It takes 1.2 eV to lift an electron across the band gap of diantimony triselenide. The band gap of Ba₂Sb₂O₂S₃ is about 2.78 eV. For gallium antimonide (GaSb), the band gap is 0.7 eV. Antimony(III) iodide (SbI₃) is a semiconductor. Its band gap is 2.3 eV. Cesium antimonide is a semiconductor. Its band gap is around 1.6 eV. How wide is the band gap in indium antimonide (InSb)? It's around 0.17 eV. Another example is Bi0.6Sb1.4Te3, with a band gap of 0.18 eV. It takes 2.71 eV to lift an electron across the band gap of Bi₃SbO₇. Cesium antimony iodide (Cs₃Sb₂I₉) has a band gap of 2.04 eV. Ba₂DySbO₆ possesses a band gap of approximately 4.52 eV.